Laboratory data

Ge2Sb2Te5 (P-3m1, 744 K): Measured degree of Ge/Sb order in trigonal Ge2Sb2Te5 held at 471 C: Sb occupancy of the outer cation site, beside the van der Waals gap (1 would be full order with Sb outside and Ge in the block centre, 0.5 random mixing); uncertainty 0.011; the partial order did not change significantly on heating, cooling or annealing by measurement -> value 0.647 site occupancy fraction